Reported measurements

| composition | thermal conductivity [W/(m K)], measured |
|---|---|
| SnBi1.2Sb0.8Te3.6Se0.4 (R-3m, subtracted, 300 K) | 0.27 |
| TaN (P-6m2, along c, the total, of which electrons carry little, at room temperature, by time-domain thermoreflectance, on a single crystal) | 928 |
| Cd3As2 (I41/acd, subtracted, 300 K) | 1 |
| Pb0.4Sn0.6Te (Fm-3m, subtracted, 295 K) | 0.85 |
| Cu3NbS4 (P-43m, polycrystal, 323 K) | 2.71 |
| Cd0.51Mn0.49Te (F-43m, 295 K) | 1.836 |
| Cd0.04Zn0.96Te (F-43m, 295 K) | 7.294 |
| Bi2O2Se (I4/mmm, polycrystal, 295 K) | 1 |